The conduction band of Ca₃WO₆ lies 3.6 eV above its valence band. Sr₂NiWO₆ has a 3.17 eV bandgap. Another example is Na₂W₄O₁₃, with a bandgap of 3.1 eV. Li₂WO₄ is a wide-gap material whose bandgap is approximately 4.1 eV.